CdAlInS₄
Band gap: 3.2 eV

Cu₂ZnGeS₄ (orthorhombic)
Band gap: 2.1 eV

Re₆S₈Br₂
Band gap: 1.7 eV

LaS1.86Se0.14
Band gap: 2.5 eV

Tl₃PS₄
Band gap: 2.2 eV

Li₂SrSiS₄
Band gap: 3.94 eV

Ba₂ZnS₃
Band gap: 3.18 eV

MnC₂(SN)₂
Band gap: 4.2 eV

MgEr₂S₄
Band gap: 2.38 eV

Ce₃Br(SiS₄)₂
Band gap: 2.82 eV